LaHfO2N is known to have a band gap of about 3.35 eV. The conduction band of Hf3Fe(CuS4)2 lies 0.22 eV above its valence band. HfRe2 has no band gap: it is a metal. Another example is CsHfCuSe3, with a band gap of about 1.2 eV. HfS1.36Se0.64 has a band gap of 1.66 eV. HfGe2 has no band gap: it is a metal. HfRuP is a metal ($E_g$ = 0 eV). How wide is the band gap in HfS2? It's approximately 1.96 eV. For HfAl3, the band gap is zero. HfS1.6Se0.4 is a semiconductor whose band gap is 1.73 eV.